In1.2Ga0.8HgSe4 has a 1.79 eV band gap.

HgMg3 is a metal (Eg = 0 eV).

Eg(mercuric sulfate) = 4.13 eV.

The valence and conduction bands of Hg2Ta2O7 are separated by 1.8 eV.

Mercury(II) chloride (HgCl2) is a wide-gap material whose band gap is about 4.4 eV.

For mercury monoxide (HgO), Eg = 2.2 eV.